CuSm3GeS7
Band gap: 2.29 eV

CuPS3
Band gap: 2.2 eV

Cu3LuS3
Band gap: 1.5 eV

LaCu5
Band gap: 0 eV

Rb2CuCl2Br2
Band gap: 1.88 eV

Cu1.10Ga1.09Ge0.91S4
Band gap: 2.49 eV

BaCu3GaS4
Band gap: 2.2 eV

CsCuS6
Band gap: 2.2 eV

copper(I) tetrachloroaluminate
Band gap: 4.39 eV

Cu0.55Ag0.4InTe2
Band gap: 0.89 eV